The band gap of AgBi is 0 eV, as it is metallic. What is the band gap of Bi4Br3IO4? It is approximately 2.02 eV. Consider BiO2, which has a band gap of around 2.0 eV. Eg(BiBr) = 0.22 eV. Bi5O7I has a 2.59 eV band gap. Sr0.5Rb0.5BiO3 is a metallic conductor, and has no band gap. AgSb0.3Bi2.7S5 possesses a band gap of about 0.6 eV. For BiOI, the band gap is approximately 1.79 eV. LuBi is a metal, with no band gap. BiSeI's band gap is 1.32 eV.